Li₂HgSnSe₄ possesses a gap of approximately 1.93 eV. The gap of Hg₃Mg₅ is 0 eV, as it is metallic. KHgC₄ has a gap of 0 eV. It is a metal. Cd0.2595Hg0.7405Te is known to have a gap of 0.16 eV.